Energy gap
- La3SnGa5O14: 4.6 eV
- Eu2CuO4: 1.7 eV
- Bi4Ti3O12: 3.1 eV
- ScNbO4: 4.8 eV
- LaGaS2O: 3.0 eV
- In2O3: 2.8 eV